Consider Ce2TeO2, which has a band gap of 2.1 eV.

BaBiTe3 is a narrow-gap material. Its band gap is about 0.26 eV.

With a band gap of approximately 1.07 eV, Cs2ZnGe3Te8 is a semiconductor.

EuTe has a 2.0 eV band gap.

GaSe0.7Te0.3 has a 1.79 eV band gap.

PbTb2Te4 exhibits a band gap of 0.49 eV.

Another example is PbTe0.55Se0.35S0.1, with a band gap of about 0.32 eV.

Nb3Te4 is a metallic conductor, and has no band gap.

KMnCuTe2 exhibits a band gap of 0.95 eV.

For YbTe, the band gap is around 1.8 eV.